[experimental] SiO2 (P42/mnm, powder, 295 K): Initial pressure slope of the frequency of stishovite's middle Eu infrared mode (580 cm-1 at 1 atm), from a quadratic fit up to 360 kbar; positive means it stiffens under compression: value = 0.44 cm-1/kbar
[experimental] SiO2 (P42/mnm): Initial pressure slope of the frequency of stishovite's B2g Raman mode (966 cm-1 at 1 atm), from a quadratic fit up to 410 kbar; positive means it stiffens under compression: value = 0.383 cm-1/kbar
[experimental] Si (Fd-3m, diamond, 295 K): zone-centre optical phonon, linear fit: value = 0.49 cm-1/kbar